The valence and conduction bands of BaHf0.057Zr0.943S3 are separated by 1.87 eV. Another example is BaHf0.365Zr0.635S3, with a band gap of about 1.89 eV.